PuC is metallic, so its forbidden gap is 0 eV.

For PuB2C, the forbidden gap is zero.

Pu2C3 has no forbidden gap: it is a metal.

PuRh2 is a metal, with no forbidden gap.